The bandgap is 0.82 eV for Ag8SnSe6, 2.06 eV for Na8Sn2(Ge2S6)2, 0.18 eV for SnTe, 1.87 eV for CsSnCl0.3Br2.7, 0.17 eV for Cu2HgSnSe4 and 2.14 eV for Ga2Sn2S5.